Pb₂P₂S₆'s bandgap is 2.57 eV. OsS₂ is a semiconductor with a bandgap of about 2.0 eV. CeErS₃ is known to have a bandgap of 1.3 eV. SnS1.7Se0.3 is characterized by a bandgap of around 1.87 eV.